The accepted value for the bandgap of HgBi2S4 is approximately 1.41 eV. The accepted value for the bandgap of Hg2Cl2 is 3.5 eV.